Some typical values of the band gap are 0 eV for SrPdGe₃, 3.5 eV for BaSrZnWO₆, 0.27 eV for Sr(ZnSb)₂, 7.6 eV for SrAl₁₂O₁₉, 0.4 eV for Sr(RuO₃)₂ and 2.57 eV for SrTmCuS₃.